Ca2BN2Cl exhibits a forbidden gap of 3.99 eV. CaBi3 is a metal, with no forbidden gap. Calcium metatantalate (CaTa2O6) (E_g = 4.0 eV) is a wide-gap material. Ca3Ir4Sn13 has no forbidden gap: it is a metal.